{"formula": "YVO3 (Pnma): Approximate temperature of the structural transition between the Pnma ground state (G-type antiferromagnetic, stable below) and the monoclinic P21/c phase (C-type antiferromagnetic, stable above), with about 0.9 K of hysteresis", "source": "experimental", "value [K]": 75}
{"formula": "In (I4/mmm, polycrystal): superconducting transition temperature of In with 12.010 at.% Sn (pure In: 3.40 K)", "source": "experimental", "value [K]": 5.365}
{"formula": "Co (P63/mmc): Approximate ferromagnetic Curie temperature of a uniform hcp Co-Cr alloy with 28 at.% of the Co replaced by Cr", "source": "experimental", "value [K]": 270}
{"formula": "RuO2 (P42/mnm, film, 24.2 nm): Superconducting transition temperature (resistance falls to half) of a 24.2 nm RuO2(110) film epitaxially compressed along [001] by TiO2(110): nominal mismatch -4.7% along [001] and +2.3% along [1-10], partly relaxed (positive is tensile; substrate clamping, not a pure uniaxial stress). Unstrained RuO2 does not superconduct down to 0.3 K", "source": "experimental", "value [K]": 2}